| Crystal | Eg (eV) |
|---|---|
| Y3Ni | 0 |
| CeNi | 0 |
| La2Ni2In | 0 |
| La2NiO4 | 4.0 |